Zn0.76Ga0.24N0.24O0.76
Bandgap: 2.83 eV

SrSi6N8
Bandgap: 3.6 eV

LaNi2AsN
Bandgap: 0 eV

Si4Al2O2N6
Bandgap: 6.2 eV